Sr2MnGe2OS6 is known to have a bandgap of around 3.2 eV. Mn3SnC is a metal (E_g = 0 eV).